## Ga0.9Fe1.1O3 (Pna21, powder, orthorhombic Pc21n, along a, 300 to 700 K)
Experimental results
linear thermal expansion coefficient: 8.8 10⁻⁶/K

## AlN (P63mc, in the basal plane, 293 to 1073 K)
Experimental results
linear thermal expansion coefficient: 5.3 10⁻⁶/K

## LiV2O4 (Fd-3m, ceramic, normal spinel, 297 K)
Experimental results
linear thermal expansion coefficient: 12.4 10⁻⁶/K

## Zr2Co0.688Ni0.312 (I4/mcm, in the basal plane, 303 to 573 K)
Experimental results
linear thermal expansion coefficient: 14.9 10⁻⁶/K